| Compound | $E_g$ (eV) |
|---|---|
| Pr₄Se₃O₄ | 1.87 |
| PrNi₅ | 0 |
| PrO₂ | 2.0 |
| PrV₂Al₂₀ | 0 |
| praseodymium sesquioxide | 3.8 |
| PrPt₃Si | 0 |